K2Cd2Te3 is a semiconductor with a gap of 1.93 eV. Ytterbium(II) telluride (YbTe) has a gap of approximately 1.8 eV. Ta3Pd3Te14 is a metal ($E_g$ = 0 eV). Dithallium tritelluride (Tl2Te3) is a semiconductor. Its gap is 0.7 eV. Ge30P16Te8's gap is 0.62 eV. The conduction band of dialuminum tritelluride (Al2Te3) lies about 2.5 eV above its valence band.